Band gap
- LaRu₂: 0 eV
- CeRu₄P₁₂: 0.08 eV
- Ru: 0 eV
- RuS1.96: 1.38 eV
- RuB₂: 0 eV
- RuS₂: 1.3 eV